GeS0.46Se0.54
Band gap: 1.36 eV

Ba2YInSe5
Band gap: 2.31 eV

La3LuSe6
Band gap: 1.26 eV

Tl2Mo6Se6
Band gap: 0 eV

zirconium triselenide
Band gap: 1.1 eV

magnesium selenide (MgSe)
Band gap: 4.05 eV

SrHgGeSe4
Band gap: 2.42 eV

Pr4Se3O4
Band gap: 1.87 eV

RhSe3
Band gap: 0.7 eV

CsCdSmSe3
Band gap: 2.47 eV